UCoAl has no energy gap: it is a metal.

U2Pd2In is a metal, with no energy gap.

URu2Al10 is a metallic conductor, and has no energy gap.

Take the energy gap of TmSbPd to be 0.09 eV.

TmMo6Se8 has an energy gap of 0 eV. It is a metal.

CdTm2S4 possesses an energy gap of 2.4 eV.